Take the energy gap of BN (hexagonal) to be about 5.96 eV.

Si4Al2O2N6 exhibits an energy gap of 6.2 eV.

The energy gap is 5.88 eV in SrSi2O2N2, against 3.27 eV in Li0.5Zn0.5Ge1.5Ga0.5N3.

Eg(BaZrN2) = 1.97 eV.

Ti2InN has no energy gap: it is a metal.